Values from experiment

ThO2 (Fm-3m, powder): Relative cell volume V/V0 of the fluorite phase under 8.72 GPa at room temperature (below 1: smaller than at ambient pressure) by measurement -> value 0.9608 ratio to ambient volume
ThO2 (Fm-3m, powder): Relative cell volume V/V0 of the fluorite phase under 3.71 GPa at room temperature (below 1: smaller than at ambient pressure) by measurement -> value 0.9812 ratio to ambient volume